{"formula": "GdRh2 (Fd-3m)", "source": "measured", "saturation moment per atom [μB]": 2.3}
{"formula": "CoSn(BO3)2 (R-3, powder, 1.8 K)", "source": "measured", "saturation moment per atom [μB]": 0.21}
{"formula": "HoNi4B (P6/mmm, polycrystal)", "source": "measured", "saturation moment per atom [μB]": 1.2}
{"formula": "CeTiGe3 (P63/mmc, hexagonal perovskite BaNiO3-type, 2 K)", "source": "measured", "saturation moment per atom [μB]": 0.34}
{"formula": "MnPt3 (Pm-3m, film, 20 K)", "source": "measured", "saturation moment per atom [μB]": 0.98}
{"formula": "Fe2CoSi (F-43m, polycrystal, 5 K)", "source": "measured", "saturation moment per atom [μB]": 1.2}
{"formula": "PtMnSb (F-43m, half-Heusler, MgAgAs-type C1b, 2 K)", "source": "measured", "saturation moment per atom [μB]": 1.4}
{"formula": "Co3Sn2S2 (R-3m, shandite, 5 K)", "source": "measured", "saturation moment per atom [μB]": 0.12}
{"formula": "Co2FeGe (Fm-3m, full-Heusler)", "source": "measured", "saturation moment per atom [μB]": 1.4}
{"formula": "GdNi2.4Co0.6 (R-3m, 2 K)", "source": "measured", "saturation moment per atom [μB]": 1.5}
{"formula": "SrRuO3 (Pnma, orthorhombic perovskite)", "source": "measured", "saturation moment per atom [μB]": 0.32}
{"formula": "EuMoO3 (Pm-3m, film, perovskite)", "source": "measured", "saturation moment per atom [μB]": 1.4}